The valence and conduction bands of Li0.95Zn0.05Ge1.95Ga0.05N3 are separated by around 3.81 eV.

Lithium aluminum selenide (LiAlSe₂) has a 3.6 eV band gap.

LiEuAsS₃ exhibits a band gap of around 2.0 eV.

Lithium zinc arsenide (LiZnAs) (Eg = 1.51 eV) is a semiconductor.